The bandgap of LuVO4 is 3.8 eV.

The conduction band of Lu2Si2O7 lies about 7.15 eV above its valence band.

Cu3LuS3 is known to have a bandgap of 1.5 eV.

Ge10Ir4Lu5 is metallic, so its bandgap is 0 eV.

LuPd2Si2 has no bandgap: it is a metal.

For Lu2SiO5, Eg = 6.6 eV.

The accepted value for the bandgap of Ba3Lu4O9 is approximately 5.64 eV.

The bandgap of LuCoC2 is 0 eV, as it is metallic.

For Lu2SO2, Eg = 4.48 eV.

How wide is the bandgap in Lu3Al5O12? It's 7.0 eV.